Band gap
- La4FeSb2S10: 1.0 eV
- Cu0.8Ag0.2In5S8: 1.34 eV
- CdGaInS4: 2.58 eV
- Er2S3: 2.58 eV
- Ge2SeS: 1.28 eV
- Na2BaSnS4: 3.27 eV